| Crystal | Band gap (eV) |
|---|---|
| YFeO3 | 2.6 |
| La4Se3O4 | 1.89 |